The bandgap in K2PtI6 amounts to 1.36 eV.

Consider Tl4CdI6, which has a bandgap of 2.8 eV.

LiIn(IO3)4's bandgap is 4.27 eV.

BiOI exhibits a bandgap of 1.79 eV.

Sn(IO3)4 is a wide-gap material with a bandgap of approximately 3.96 eV.

The accepted value for the bandgap of Cd2P3I is about 1.74 eV.